The band gap is 1.78 eV for C22H14 (P-1), 4.01 eV for C8H22N2O20, 3.5 eV for Ni(HO)2 and 2.01 eV for Ca5As2(NH)2.